| Material | Band gap (eV) |
|---|---|
| SnO | 0.7 |
| LaRuSn3 | 0 |
| SnS0.34Se1.66 | 1.41 |
| La3Sn5 | 0 |
| Ga2GeSnSe6 | 1.98 |
| Sn4Se3S | 0.94 |
| CdSnSCl2 | 2.87 |
| SnIn4S8 | 2.0 |
| SnSe | 0.9 |
| Pb2.2Sn0.8O4 | 2.5 |